Values from experiment

[experimental] C (Fd-3m, diamond): shear modulus = 532.6 GPa
[experimental] SnO2 (P42/mnm): shear modulus = 101.8 GPa
[experimental] Bi (R-3m, polycrystal, 295 K): shear modulus = 11.9 GPa
[experimental] Fe2SiO4 (Pnma, 295 K): shear modulus = 50.7 GPa
[experimental] Si2N2O (Cmc21, polycrystal, 100% dense): shear modulus = 90.6 GPa
[experimental] InAs (F-43m): shear modulus = 29.5 GPa
[experimental] Mg2Si0.3Sn0.7 (Fm-3m, cubic antifluorite, 300 K): shear modulus = 35.7 GPa
[experimental] ZnSe (F-43m, polycrystal): shear modulus = 28.9 GPa
[experimental] W (Im-3m, 0 K): shear modulus = 163.7 GPa
[experimental] Mg2SiO4 (Fd-3m): shear modulus = 120.4 GPa
[experimental] Ru (P63/mmc): shear modulus = 191.1 GPa
[experimental] Ti3SiC2 (P63/mmc, polycrystal): shear modulus = 142 GPa
[experimental] Zn0.74Fe0.18Mg0.08Al2O4 (Fd-3m, doped, normal spinel): shear modulus = 104 GPa
[experimental] GeTe (R3m): shear modulus = 23.4 GPa
[experimental] KCl (Fm-3m, 295 K): shear modulus = 9.4 GPa
[experimental] NiO (Fm-3m, at 298 K, from the elastic constants): shear modulus = 90.8 GPa